For Fe3C, the band gap is zero. It takes about 2.21 eV to lift an electron across the band gap of GdFeO3. Fe3Si is metallic, so its band gap is 0 eV. What is the band gap of YFe2SiC? It has none, as it is a metal. La(FeP)2 has a band gap of 0 eV. It is a metal. PbFe12O19 possesses a band gap of approximately 2.3 eV. The valence and conduction bands of LiYF4 are separated by around 10.3 eV. For YOF, the band gap is around 7.2 eV. Another example is KSrCO3F, with a band gap of approximately 6.36 eV. The band gap in CsF amounts to 9.9 eV.